Values from experiment

Measurements on ZrN (Fm-3m) yield a unit cell of a = 4.58 Å.

Measurements on LiAl0.7Zn0.3 (Fd-3m) yield a unit cell of a = 6.31 Å.

Measurements on C13H8BO (P-1, 93 K) yield a unit cell of 10.4 Å³ per atom.

Measurements on C19H18O2 (P-1, 100 K) yield a unit cell of 9.4 Å³ per atom.

Measurements on V2P2O9 (Pca21) yield a unit cell of a = 7.74 Å, b = 9.59 Å, c = 16.59 Å, 11.8 Å³ per atom.

By experiment, one obtains for C12H4Cl4S4 (P21/c, 123.1 K) a unit cell of a = 4.29 Å, b = 13.97 Å, c = 11.99 Å.

Measurements on C7H7N3O6 (P-1, 293 K) yield a unit cell of 10.0 Å³ per atom.

Measurements on ReC4IO4 (P21/c) yield a unit cell of 19.3 Å³ per atom.

Measurements on SrCuTe2O6 (P4132) yield a unit cell of a = 12.47 Å, 16.2 Å³ per atom.

By experiment, one obtains for C8H6ClF3N2O4 (P-1, 293 K) a unit cell of 11.5 Å³ per atom.

Measurements on Ba3P4O13 (P-1, 293 K) yield a unit cell of 15.0 Å³ per atom.

Measurements on Na5Ho(WO4)4 (I41/a, 300 K) yield a unit cell of a = 11.44 Å, c = 11.35 Å.

Measurements on NbS2 (P-6m2, film, 1 layer, 30 K) yield a unit cell of a = 3.29 Å.

By experiment, one obtains for Cs2TeBr6 (Fm-3m) a unit cell of a = 10.89 Å.

Measurements on TlErSe2 (R-3m, powder) yield a unit cell of c = 23.15 Å.

Measurements on TiZn2O4 (Fd-3m) yield a unit cell of a = 8.47 Å.

By experiment, one obtains for ScRh (Pm-3m) a unit cell of a = 3.2 Å, 16.4 Å³ per atom.

Measurements on Ni31Si12 (P321, trigonal P321) yield a unit cell of a = 6.67 Å.

Measurements on LiC12 (P6/mmm, powder) yield a unit cell of a = 4.29 Å, c = 7.02 Å.

By experiment, one obtains for NaAlCdF6 (Pnma) a unit cell of a = 12.51 Å, b = 3.64 Å, c = 9.9 Å, 12.5 Å³ per atom.

By experiment, one obtains for EuFe2As2 (I4/mmm, tetragonal ThCr2Si2-type, 300 K) a unit cell of a = 3.9 Å, c = 12.09 Å.

Measurements on PrB2Rh3 (P6/mmm) yield a unit cell of a = 5.46 Å, c = 3.1 Å, 13.4 Å³ per atom.

Measurements on CuRh0.9Mn0.1O2 (R-3m) yield a unit cell of a = 3.06 Å, c = 17.09 Å.

Measurements on Ti3Pt (Pm-3n) yield a unit cell of a = 5.03 Å.